| Material | Gap (eV) |
|---|---|
| Po | 0 |
| Pr₃WO₆Cl₃ | 3.34 |
| PrSi₂ | 0 |
| Pr₄Se₃O₄ | 1.87 |
| Pr0.5Sr0.5MnO3 | 0.3 |
| PrScO₃ | 4.74 |
| PrTi₂Al₂₀ | 0 |
| PrO₂ | 2.0 |
| PrNi₅ | 0 |
| PrAu₂Si₂ | 0 |